compound, source, value [mole fraction GeO2]
"TiO2 (P42/mnm, powder, 1273 K): Equilibrium solubility limit of Ge on the Ti site of rutile TiO2 at 1273 K, as x in Ti1-xGexO2 coexisting with GeO2 (uncertainty 0.01)", lab-measured, 0.23